| Material | Band-gap energy (eV) |
|---|---|
| C18H42Bi2I9N3 | 2.02 |
| RbAu(IO3)4 | 2.5 |